Laboratory data

Experiments find that Pt0.795Rh0.205 (Fm-3m, 293 K) has a linear thermal expansion coefficient of 8.846 10⁻⁶/K.

Experiments find that Cd0.906Mg0.094 (P63/mmc, along c, 299 to 570 K) has a linear thermal expansion coefficient of 31 10⁻⁶/K.

Experiments find that Be2.91Li0.09Al1.94Fe0.06Na0.01Si6O18 (P6/mcc, 298 to 1038 K) has a linear thermal expansion coefficient of 2.21 10⁻⁶/K.

Experiment gives La2Zr2O7 (Fd-3m, polycrystal, 98.75% dense, 295 to 1473 K) a linear thermal expansion coefficient of 8.816 10⁻⁶/K.

Experiments find that SmPO4 (P21/c, polycrystal, 293 to 1273 K) has a linear thermal expansion coefficient of 9.7 10⁻⁶/K.

Experiment gives SrWO4 (I41/a, along c, 303 K) a linear thermal expansion coefficient of 13.21 10⁻⁶/K.

Experiment gives Al1.002Fe0.003HO2 (Pnma, along c, 298 to 713 K) a linear thermal expansion coefficient of 11.3 10⁻⁶/K.

Experiments find that Co0.8Ni0.2Zr2 (I4/mcm, 303 to 573 K) has a linear thermal expansion coefficient of 12.3 10⁻⁶/K.

Experiment gives Ba2MgSi2O7 (C2/c, powder, along b, 303 to 1273 K) a linear thermal expansion coefficient of 11.01 10⁻⁶/K.

Experiment gives YCrO3 (Pnma, ceramic, orthorhombic perovskite (GdFeO3 type), (Pnma setting, along a, 300 to 900 K) a linear thermal expansion coefficient of 3.06 10⁻⁶/K.

Experiment gives Si3N4 (P31c, powder, in the basal plane, 293 to 1273 K) a linear thermal expansion coefficient of 2.82 10⁻⁶/K.

Experiment gives LiYF4 (I41/a, along c, 300 K) a linear thermal expansion coefficient of 8 10⁻⁶/K.

Experiment gives AuSn4 (Aea2, along b, 298 K) a linear thermal expansion coefficient of 22.12 10⁻⁶/K.

Experiments find that Al1.977Fe0.028Si0.995O5 (Pnma, along b, 273 K) has a linear thermal expansion coefficient of 4.2 10⁻⁶/K.

Experiment gives In (I4/mmm, polycrystal, 298 K) a linear thermal expansion coefficient of 32.1 10⁻⁶/K.

Experiments find that Zr2SeC (P63/mmc, polycrystal, along c, 295 to 873 K) has a linear thermal expansion coefficient of 8.94 10⁻⁶/K.

Experiments find that V2O3 (R-3c, in the basal plane, 295 K) has a linear thermal expansion coefficient of 20 10⁻⁶/K.

Experiment gives LiInSe2 (Pna21, powder, along b, 303 to 703 K) a linear thermal expansion coefficient of 16.1 10⁻⁶/K.

Experiment gives Au (Fm-3m, 293 K) a linear thermal expansion coefficient of 14.1 10⁻⁶/K.

Experiments find that Al1.977Fe0.028Si0.995O5 (Pnma, 273 K) has a linear thermal expansion coefficient of 4.67 10⁻⁶/K.

Experiments find that In4Sn3O12 (R-3, ceramic, rhombohedral fluorite-derived M7O12, 295 to 1628 K) has a linear thermal expansion coefficient of 9.79 10⁻⁶/K.

Experiment gives Ni (Fm-3m, 298 K) a linear thermal expansion coefficient of 13.4 10⁻⁶/K.

Experiment gives C4H4N6O5 (P21/c, along a, 298 to 513 K) a linear thermal expansion coefficient of 55.9 10⁻⁶/K.

Experiments find that Al1.99Fe0.01SiO5 (P-1, 301 to 1273 K) has a linear thermal expansion coefficient of 8.23 10⁻⁶/K.